| Compound | $E_g$ (eV) |
|---|---|
| Ce4Sb3 | 0 |
| CeCoGe2 | 0 |
| CeNi9Si4 | 0 |
| CeMg3 | 0 |
| cerium fluorosulfide | 2.08 |
| CeAu2Si2 | 0 |
| CeFe4P12 | 0.13 |
| Ce2IrIn8 | 0 |
| CeAl3Ni2 | 0 |
| CeCoSi3 | 0 |